Band gap
- Cs4Cd(BiCl6)2: 3.2 eV
- AgCdAsS3: 2.2 eV
- CdSb: 0.45 eV
- CdI2: 3.5 eV
- Zn0.07Cd0.93S: 2.5 eV
- CsCdInTe3: 1.78 eV